Another example is AgLa3GeS7, with a bandgap of around 2.5 eV.

BaHf0.64Zr0.36S3 is a semiconductor with a bandgap of about 1.96 eV.